E_g(LiLaSiS₄) = 3.71 eV. Lithium iridate has a 0.34 eV band gap.